Li4MgGe2S7 (E_g = 4.12 eV) is a wide-gap material. RbCu2VS4 possesses a forbidden gap of around 1.45 eV. Bismuth sulfide bromide is a semiconductor with a forbidden gap of 1.88 eV. The forbidden gap is 2.3 eV in BaCu2S2, against 2.21 eV in Ba2Cd2Cu2S5. RuS1.90 has a wider forbidden gap (1.25 eV) than TlTaS3 (0.78 eV). GeS0.39Se0.61 exhibits a forbidden gap of 1.33 eV. With a forbidden gap of 2.7 eV, zinc disulfide (ZnS2) is a semiconductor. It takes 2.11 eV to lift an electron across the forbidden gap of KSnAsS5.